Copper manganese tin sulfide (Cu2MnSnS4) is known to have a band gap of around 1.59 eV.

The accepted value for the band gap of cesium tribromocuprate(II) is 1.8 eV.

Cu9Al4 has a band gap of 0 eV. It is a metal.

Cu3DyS3 possesses a band gap of 1.6 eV.